The bandgap of Cr2Ge2Te6 is 0.6 eV. Cd0.877Zn0.123Te is characterized by a bandgap of around 1.58 eV.